E_g(Bi2Mo0.94W0.06O6) = 2.56 eV. Ba₂Mn₂Sb₂O has a forbidden gap of approximately 0.59 eV.